The bandgap of UN is 0 eV, as it is metallic. Another example is UFe4P12, with a bandgap of around 0.05 eV. UPb3 is a metal, with no bandgap. UPt3 is a metallic conductor, and has no bandgap. Ru2UZn20 is metallic, so its bandgap is 0 eV. Take the bandgap of TmNiSb to be 0.26 eV.